It takes around 2.6 eV to lift an electron across the band gap of chromium(III) vanadate. PbVO3Cl is a semiconductor whose band gap is 2.25 eV. K2V3O8 possesses a band gap of 0.5 eV. For V3Ir, the band gap is zero. The band gap is 1.8 eV in thallium vanadium sulfide, against 0.6 eV in vanadium sesquioxide. Cu3O4V is known to have a band gap of approximately 1.17 eV. For tetravanadium heptoxide, E_g = 0.15 eV. The band gap of potassium vanadium antimonide (KV3Sb5) is 0 eV, as it is metallic. GaV is a metallic conductor, and has no band gap.